What is the gap of MgSiP2? It is 2.03 eV.

SiP2 is a semiconductor. Its gap is 2.0 eV.

What is the gap of Mo8P5? It has none, as it is a metal.

KEuPSe4 has a 1.88 eV gap.

For CuP2, $E_g$ = 1.55 eV.

What is the gap of Eu(CdP)2? It is 1.23 eV.